Experimental results

composition	unit cell (experimental)
Si0.14Ge0.86 (P63/mmc)	a = 3.96 Å, c = 6.54 Å